Table 9. Bandgap of some solids
Material	$E_g$ (eV)
Cs2SnCl4.25Br1.75	3.77
Li₂ZnSnS₄	2.87
Cs₂SnAs₂Se₉	1.45
Cs2SnCl2.57Br3.43	3.51
SnBi₂S₄	0.54
tritin tetroxide	2.9
Ag₂BaSnSe₄	1.42
tin monoxide	0.7
Sn₂SbS₂I₃	1.5
Na₂SrSnS₄	3.12